CsSn0.28Ge0.72Br3 has a bandgap of 2.3 eV. The bandgap of Hg3Se2Br2 (2.22 eV) is narrower than that of scandium(III) bromide (ScBr3) (3.5 eV). With a bandgap of 1.81 eV, Cs2Sn0.25Ti0.75Br6 is a semiconductor.